Experimental results

## GeTe (R3m, powder): Approximate temperature of the polar rhombohedral (R3m, ferroelectric order) to cubic rocksalt transition in pure GeTe, the Sn-free end (x = 0) of a Ge1-xSnxTe series, from a reversible drop in thermal conductivity
Experimental results
value: 400 °C

## ZnNi (P4/mmm): Eutectoid temperature β = NiZn + γ in the Ni-Zn system, the lowest at which the CsCl-type β phase is stable: on cooling below it, β (54.3 at.% Zn) turns into tetragonal NiZn (52.2 at.% Zn) plus a little γ phase
Experimental results
value: 675 °C

## SiO2 (P3121): Approximate temperature of the displacive alpha-to-beta quartz transition with 24% of Si replaced by Ge, up from 573 °C in pure quartz
Experimental results
value: 1026 °C

## BaTiO3 (R3m): Ferroelectric ordering temperature (diffuse, cubic to rhombohedral, permittivity maximum on cooling) with 20% of Ti replaced by Sn
Experimental results
value: -36 °C

## SrSnO3 (Pnma, powder): Temperature at which SrSnO3 (Pnma at room temperature) changes on heating from the intermediate orthorhombic Imma phase to tetragonal I4/mcm (first-order octahedral-tilting transition)
Experimental results
value: 800 °C

## Y2Si2O7 (C2/m, powder): Temperature of the first-order structural transition of Y2Si2O7 from the beta form (C2/m, stable below) to the gamma form (P21/c, stable above) at ambient pressure
Experimental results
value: 1445 °C

## Ag (Fm-3m): Temperature above which the chemically ordered Ag-Pt phase near 50 at.% Pt (alternating Ag and Pt {111} planes, assigned as L1_1) decomposes into disordered Ag-rich and Pt-rich fcc solid solutions
Experimental results
value: 803 °C

## BaTiO3 (P4mm): Ferroelectric Curie temperature (tetragonal to cubic) of BaTiO3 with 20% of Ba replaced by Sr, down from 125 °C without Sr
Experimental results
value: 74 °C

## BaTiO3 (R3m): Ferroelectric ordering temperature (cubic to rhombohedral, permittivity maximum on cooling) with 11% of Ti replaced by Sn
Experimental results
value: 42 °C